MnSnPt (F-43m) | experimental | net moment 3.42 μB per formula unit
TlCo2S2 (I4/mmm, from the saturation magnetisation) | experimental | net moment 1.64 μB per formula unit
GdIr2 (Fd-3m, roughly, by magnetic measurements) | experimental | net moment 7 μB per formula unit
MnBi (P63/mmc, at 5 K, by magnetometry, on a single crystal) | experimental | net moment 4.1 μB per formula unit